- BN (P63/mmc, for the indirect gap, from the optical absorption edge): pressure slope of the gap (lab-measured) -36 meV/GPa
- SrCrO4 (P21/c, give or take 5, of the indirect edge, by optical absorption, on a single crystal): pressure slope of the gap (lab-measured) 17 meV/GPa
- PbWO4 (I41/a, at room temperature, by optical absorption, on a single crystal): pressure slope of the gap (lab-measured) -62 meV/GPa